Ag2CdGeS4 is a semiconductor with a band gap of around 2.32 eV.

Take the band gap of Ce4Si3S12 to be 2.38 eV.

The band gap of NdMo6S8 is 0 eV, as it is metallic.

Li4P2S6's band gap is 3.74 eV.

The band gap of C18H10Cl2O2S2 is about 2.08 eV.

Eg(CuSbS2) = 1.5 eV.